{"formula": "C14H10 (P21): Volume change on exciting crystalline phenanthrene to its lowest singlet state (1Lb), from a configuration-coordinate fit to the measured pressure shifts and widths of its absorption and fluorescence peaks; roughly the initial pressure slope of the excitation energy (negative: red shift on compression; 1 cm3/mol equals 10.4 meV/GPa)", "source": "lab-measured", "value [cm3/mol]": -3.7}
{"formula": "SiO2 (C2/c, powder): Molar volume of SiO2 as alpha-cristobalite (P41212), against 20.58 cm3/mol as coesite (C2/c) in the same table: changing coesite to cristobalite expands the crystal by about 25%", "source": "lab-measured", "value [cm3/mol]": 25.77}
{"formula": "TiN (Fm-3m, powder, 298 K): Molar volume (per mole of Ti) at 298 K of nearly pure rock-salt TiN, with C on 1.0% and N on 97.8% of the anion sites; the starting point of a series in which the volume rises as C replaces N", "source": "lab-measured", "value [cm3/mol]": 11.48}